Table 6. Band gap of some solids
Material	E_g (eV)
barium difluoride	10.59
CsPbCO3F	4.15
CF0.5	2.2
LaFS0.25Se0.75	2.28
barium fluoride bromide	8.3
BaTeH2(OF2)2	5.9